Values from experiment

KI (Fm-3m, at 589 nm, 293 K) | experimental | refractive index 1.6664
Mg0.056Hf0.056Al0.888N (P63mc, at 400 nm, wurtzite, in the basal plane, 300 K) | experimental | refractive index 2.208
SiC (P63mc, 4-layer polytype, at 589.3 nm, along c, 300 K) | experimental | refractive index 2.7119
NaHgCl3O2H4 (Pnma, powder, at 589 nm, middle principal value) | experimental | refractive index 1.652
SbF3 (Ama2, powder, at 589 nm, least principal value) | experimental | refractive index 1.587
BaB2O4 (R3c, at 1045 nm, along c) | experimental | refractive index 1.5393
CsNiCl3 (P63/mmc, at 589 nm, in the basal plane) | experimental | refractive index 1.711
As2O3 (P21/c, at 589 nm, least principal value) | experimental | refractive index 1.871
TbScO3 (Pnma, film, at 400 nm) | experimental | refractive index 2.11
Ca3Fe2Si3O12 (Ia-3d, powder, at 589 nm) | experimental | refractive index 1.887
AlHO2 (Pnma, at 589 nm, greatest principal value) | experimental | refractive index 1.75
Na0.996Ca0.003Mn1.029Fe0.005Al0.007Ti0.003Mg0.001Si1.965O6 (C2/c, at 589 nm, greatest principal value) | experimental | refractive index 1.835
CeBr3 (P63/m, at 633 nm) | experimental | refractive index 2.12
CaMoO4 (I41/a, at 589 nm, along c) | experimental | refractive index 1.984
LiTaO3 (R3c, at 2000 nm, along c) | experimental | refractive index 2.1115
Cs3ZnBr5 (I4/mcm, at 589 nm, least principal value) | experimental | refractive index 1.682
Al0.363Ga0.637N (P63mc, at 632.8 nm, in the basal plane) | experimental | refractive index 2.254
LiIO3 (P63, at 589 nm, in the basal plane, 293 K) | experimental | refractive index 1.8875
Na2BH4ClO4 (P4/nmm, at 589 nm, in the basal plane) | experimental | refractive index 1.519
Li2SiO3 (Cmc21, at 589 nm, greatest principal value) | experimental | refractive index 1.611
CdSb (Pbca, along a) | experimental | refractive index 4.7
InP (F-43m, at 2000 nm) | experimental | refractive index 3.134
SiC (P63mc, 4-layer polytype, at 691 nm, along c, 300 K) | experimental | refractive index 2.6834
Mn0.98Fe0.01Sn0.97Sc0.04B2O6 (R-3, at 589 nm, in the basal plane) | experimental | refractive index 1.87
SbF3 (Ama2, powder, at 589 nm, greatest principal value) | experimental | refractive index 1.629
PbF2 (Fm-3m, at 550 nm, 293 K) | experimental | refractive index 1.7722
N2H8BeF4 (Pnma, powder, at 589 nm, greatest principal value) | experimental | refractive index 1.403
ZnS (P63mc, at 600 nm, along c, 295 K) | experimental | refractive index 2.368
KIO4 (I41/a, powder, at 589 nm, in the basal plane) | experimental | refractive index 1.619
CaSiO3 (C2/c, at 589 nm, greatest principal value) | experimental | refractive index 1.654
CuInSe2 (I-42d, at 1378 nm, chalcopyrite, in the basal plane, 300 K) | experimental | refractive index 2.937
HgC2N2 (I-42d, powder, at 589 nm, in the basal plane) | experimental | refractive index 1.64